Band gap
- CaLa2S4: 2.7 eV
- CaAs3: 0.17 eV
- CaTa2O6: 4.0 eV
- CaHg: 0 eV
- Ca3N2: 1.55 eV
- CaIn2S4: 1.98 eV
- Na2CaV4O12: 2.92 eV
- CaPd2As2: 0 eV
- CaCuO2: 1.5 eV
- CaFe2O4: 1.9 eV